KH3(SeO3)2
Bandgap: 4.88 eV

KTiAsO5
Bandgap: 3.29 eV

KSmGeSe4
Bandgap: 2.2 eV

KBe2BO3F2
Bandgap: 8.43 eV

KAg2PS4
Bandgap: 2.92 eV

K
Bandgap: 0 eV

KSb
Bandgap: 0.9 eV

K2Na2Sn3S8
Bandgap: 2.38 eV

KCa2Nb3O10
Bandgap: 3.5 eV

K2La2Ti3O10
Bandgap: 3.6 eV